Take the band gap of RbCdCO3F to be around 5.35 eV.

CF0.5 possesses a band gap of 2.2 eV.

For NaSb3F10, the band gap is around 5.0 eV.

Manganese difluoride (MnF2) is an insulator. Its band gap is about 9.0 eV.